Ba1.764H2.529I exhibits a band gap of 3.1 eV.

C2H8CdI2N4S2 possesses a band gap of around 3.83 eV.

Nb3Se12I's band gap is 0.2 eV.

The band gap of Bi2ClIO2 is 1.86 eV.

Take the band gap of RhI3 to be about 1.2 eV.

Ag3SI (β) possesses a band gap of approximately 1.11 eV.

It takes 2.59 eV to lift an electron across the band gap of GeI2.

C5H6IN3O2 is known to have a band gap of about 2.53 eV.

For Pb5S2I6, the band gap is approximately 1.8 eV.

The valence and conduction bands of Cs2AgBr2I are separated by 3.53 eV.